| composition | value [A], lab-measured |
|---|---|
| GaSb (F-43m, film): lattice constant extrapolated linearly to full replacement of Sb by Bi (zinc-blende GaBi), from films with up to 9.6% of Sb replaced | 6.272 |
| Au (Fm-3m, 295 K): Cubic lattice constant of fcc gold compressed to a quasi-hydrostatic pressure of 30.4 GPa (ruby gauge, helium medium, room temperature), down from 4.078 Å at 0.2 GPa | 3.91 |
| SrSnO3 (Pnma, film): Average pseudocubic lattice parameter, (a²c)^(1/3), of a 3% La-doped SrSnO3 film with 20% of the Sr replaced by Ca (smaller than the 4.033 Å of the Ca-free film) | 4.031 |
| TePb (Fm-3m, 20 K): Ni-Pb second-shell distance around dilute Ni (1e19 per cm3) in PbTe at 20 K, with about 3 Pb neighbours; shorter than the host's Pb-Pb distance of 4.56 A. The local structure is NiTe2-like, with some Ni-Ni neighbours, and not that of Ni on an ideal Pb site | 3.71 |
| BN (P-6m2, film, 1 layer): Distance between neighbouring N atoms around an isolated Si atom substituting for B in monolayer h-BN; increased from 2.51 A in the undoped sheet | 2.74 |
| NaC (I41/acd, the setting): Lattice constant c of the orthorhombic Immm polymorph of Na2C2 (the alternative to tetragonal I41/acd), in the setting with a < c < b and two Na2C2 per cell; an absolute value, not a change | 5.3862 |
| CaGeO3 (P-1): Middle cell edge (the length itself, not a change) of triclinic wollastonite-type Ca1-xSrxGeO3 with Sr on 10 to 15% of the Ca sites (exact x not stated), spread over all three Ca sites | 7.569 |
| RuO2 (P42/mnm, powder): Mean Mn-O bond length around Mn on the Ru site of RuO2 with 46% of the Ru replaced by Mn (nominally Ru0.5Mn0.5O2), fitted coordination number 5.27 | 1.912 |
| BMo2 (I4/mcm, powder): Decrease of the lattice constant c of Mo2B (4.733 A at ambient pressure) on compression to about 40 GPa at room temperature, under nominally hydrostatic pressure and not biaxial strain; positive means a contraction | 0.163 |
| InP (F-43m): In-P nearest-neighbour bond length in In0.70Ga0.30P (30% of the In replaced by Ga), shortened from 2.531 A in pure InP | 2.521 |
| NiS (P63/mmc): Lattice constant c (hexagonal axes, 9 formula units per cell) of NiS in the R3m millerite structure, the polymorph that replaces the NiAs type at low temperature; measured at room temperature | 3.1499 |
| YB6 (Pm-3m): Cubic lattice constant of YB6 with native vacancies, the same within 0.0005 A for three crystals having 4 to 5.5% yttrium vacancies and 2.6 to 3.2% boron vacancies | 4.1001 |
| TiO2 (P21/c, powder): Lattice constant c of baddeleyite-type (P21/c) TiO2 with half of the Ti replaced at random by Hf, under a pressure of 8.65 GPa at room temperature (not a zero-pressure value) | 5.06 |
| In3S4 (Fd-3m): In-S bond length at the octahedral 16d site in the spinel Na0.5In2.5S4 (one cation in six is Na, on the 4-fold site and not the 6-fold one); about unchanged from the 2.62-2.63 A of Na-free, cation-deficient In2.67S4 to In2.84S4 | 2.616 |
| Mg2SiO4 (Pnma): Cubic lattice constant a of the spinel phase (ringwoodite, Fd-3m) of Mg2SiO4, recovered to ambient conditions | 8.0649 |
| NbS2 (R3m): In-plane lattice constant a of NbS2 in the trigonal prismatic 2H form (P6_3/mmc) instead of 3R (R3m); the value itself, not a difference | 3.33 |